HfS1.2Se0.8 possesses a band gap of 1.66 eV.

The band gap of HfGe is 0 eV, as it is metallic.

The band gap is 1.54 eV in HfS0.8Se1.2, against 0.49 eV in HfNiSn.

For C₂H₈CdI₂N₄S₂, the band gap is approximately 3.83 eV.

Mg₂NiH₄ is a semiconductor. Its band gap is around 1.68 eV.

C₄H₁₀N₂O₄ is characterized by a band gap of around 5.1 eV.

The accepted value for the band gap of BiB₂O₄(OH) is 4.28 eV.

NH₄H₂PO₄ exhibits a band gap of around 6.8 eV.

For C₈H₂₂N₂O₂₀, $E_g$ = 4.01 eV.